Laboratory data

According to lab measurements, P2Pb4O9 (P21/c) has a unit cell of 15.75 Å³ per atom.